BaFe₂Se₃
Band-gap energy: 0.25 eV

IrSe₂
Band-gap energy: 1.0 eV

Fe0.17ZrSe2
Band-gap energy: 0.43 eV

Re₆Se₈Cl₂
Band-gap energy: 1.58 eV

Ga₂Se₃ (sphalerite)
Band-gap energy: 1.98 eV

BaTiSe₃
Band-gap energy: 0.2 eV